BaZnSnS4 is characterized by a band gap of approximately 3.25 eV.

For LaYbS3, the band gap is around 1.6 eV.

The accepted value for the band gap of AgHgPS4 is 2.63 eV.

MnTa4S8 is a metal (E_g = 0 eV).

The band gap in Ba3S(GeOS3) amounts to 3.63 eV.

Ba3Zr2S7 has a band gap of around 1.28 eV.